Laboratory data

Co (P63/mmc): Effective magnetic moment per Mn atom dissolved dilutely in hcp Co, from the alloy's bulk saturation magnetization in fields up to 100 kOe; negative means opposed to the Co magnetization. Being a bulk value, it includes any moment lost by the surrounding Co atoms and is not the local Mn moment (uncertainty 0.5 muB) by measurement -> value -7.5 muB per Mn atom
TiAl (P4/mmm): Local moment per Mn atom of dilute Mn in gamma-TiAl, from magnetic susceptibility (not an ordered moment), in samples where X-ray diffraction places the Mn on Ti sites rather than Al sites by measurement -> value 2.3 muB per Mn atom
LiNbO3 (R3c): Largest magnetic moment per Mn atom in ferromagnetic Mn-implanted LiNbO3 over 1 to 5 at.% Mn, reached at 3 at.% Mn in the implanted layer, with Mn mainly on Li sites by measurement -> value 5.83 muB per Mn atom
Mn2GaCo (F-43m, film, 295 K): Spin moment of Mn averaged over its two antiparallel sites (positive is parallel to the net magnetisation) at room temperature in a Mn2CoGa (001) film under small biaxial tensile strain (out-of-plane lattice parameter 5.81 Å against 5.86 Å in bulk) by measurement -> value 0.47 muB per Mn atom